NiAg2O2 is a metal (E_g = 0 eV).

Consider Cu0.8Ag0.2In5S8, which has a bandgap of 1.34 eV.

AgBiSe2 is a semiconductor with a bandgap of about 0.6 eV.

For AgTe, E_g = 0.73 eV.

Ag6PS5Cl is known to have a bandgap of 2.01 eV.

AgCl possesses a bandgap of about 3.2 eV.